Cu2CdGeS1.6Se2.4 has a 1.61 eV band gap. It takes approximately 1.63 eV to lift an electron across the band gap of Ba2GaSe4.